Band gap
- CeSb: 0 eV
- CeIr2B2: 0 eV